Measured properties

BaTiO3 (Amm2, along c, 404 K): Low-frequency relative permittivity along the polar c axis of the tetragonal P4mm phase right at the cubic-tetragonal transition (about 131 °C); the permittivity itself, not a change by measurement -> value 2200 1
NdMnAsO0.95F0.05 (P4/nmm, doped, tetragonal ZrCuSiAs type, 290 K): B0' from Birch-Murnaghan fit (prime lost in print) by measurement -> value 3.4 1
AgBr (Fm-3m): Pressure derivative dB/dP of the isothermal bulk modulus of rocksalt AgBr near zero pressure, where B is 377.7 kbar (positive: it stiffens under hydrostatic pressure) by measurement -> value 7.49 1
FeGe (P213, powder, cubic B20, 82 K): B' from Murnaghan fit to V(p) by measurement -> value 4.4 1